Task: give the experimental result for Sr2MnGe2O7 (P-421m, in a G-type pattern).
Answer: magnetic order antiferromagnetic

Q: What magnetic order has been measured for Ge0.935Fe0.065 (Fd-3m, diamond-type)?
A: ferromagnetic.

Q: What magnetic order has been measured for Cu4Ho3Si4 (Immm, at 1.5 K, by neutron diffraction, on a powder)?
A: antiferromagnetic.

Q: What magnetic order has been measured for EuSe2 (I4/mcm, tetragonal)?
A: antiferromagnetic.

Task: give the experimental result for Ce2Ir3Si5 (Ibam, down to 1.6 K, by susceptibility and heat capacity, on a polycrystal).
Answer: magnetic order none

Task: give the experimental result for DyBi (Fm-3m, rock salt).
Answer: magnetic order antiferromagnetic

Q: What magnetic order has been measured for La2CuO4 (Cmce, by neutron diffraction, on a powder)?
A: antiferromagnetic.

Task: give the experimental result for TbCuGe (P63mc, hexagonal LiGaGe-type).
Answer: magnetic order antiferromagnetic